Some typical values of the band gap are 1.51 eV for LiZnAs, 5.1 eV for LiNiPO4, 2.58 eV for LiFeP2O7, 1.36 eV for Li2CoSn3S8, 4.15 eV for Li3GaN2, 4.1 eV for Li2WO4, 3.54 eV for Li4SnS4, 3.81 eV for Li0.95Zn0.05Ge1.95Ga0.05N3, 2.75 eV for Li3AlP2 and 2.18 eV for Li3GaP2.